Manganese pyrovanadate (Mn2V2O7) ($E_g$ = 1.75 eV) is a semiconductor.

For holmium manganite (HoMnO3), $E_g$ = 1.35 eV.

The valence and conduction bands of Mn0.55Zn0.45GeN2 are separated by about 2.6 eV.

What is the energy gap of Na8Mn2(Ge2Se6)2? It is about 1.95 eV.